Magnesium molybdate (MgMoO4) ($E_g$ = 4.97 eV) is a wide-gap material.

Consider Mo6S3Br6, which has a band gap of around 1.64 eV.

LuMo6S8 has no band gap: it is a metal.

Mo3Tc is a metallic conductor, and has no band gap.

LiLu(MoO4)2 is a wide-gap material. Its band gap is approximately 3.58 eV.

Mo8P5 is a metal, with no band gap.